CaGdAlO4 is characterized by a band gap of around 4.5 eV. The band gap of AlF3 is approximately 11.0 eV. LuAl3 is metallic, so its band gap is 0 eV. Consider Al2Ru, which has a band gap of around 0.3 eV.